Some typical values of the band gap are 2.67 eV for CuAlSe2 and 1.3 eV for CuNbN2.